EuCu3Fe4O12 (Eg = 0.12 eV) is a narrow-gap material. The band gap of InGaZn9O12 is approximately 3.02 eV. Ba3SiO is a semiconductor with a band gap of around 0.62 eV. The accepted value for the band gap of SrO is approximately 5.8 eV. How wide is the band gap in LiMgVO4? It's around 3.43 eV. ZrSiO4 is characterized by a band gap of approximately 6.5 eV.